Table 1. Band-gap energy of some solids
Material	E_g (eV)
LaRh₃Si₂	0
La₃LuSe₆	1.26